Reported measurements

Nb (Im-3m, by far-infrared transmission, on a film) by measurement -> plasma energy 10 eV
ZrSiS (P4/nmm, along c, by polarised reflectivity) by measurement -> plasma energy 1.08 eV